Pb5Sb4S11 is characterized by a forbidden gap of around 1.32 eV. $E_g$(CsPbBr2.1Cl0.9) = 2.47 eV. With a forbidden gap of approximately 2.7 eV, Na6Pb3(PS4)4 is a semiconductor. For CsPbBr1.5Cl1.5, $E_g$ = 2.72 eV.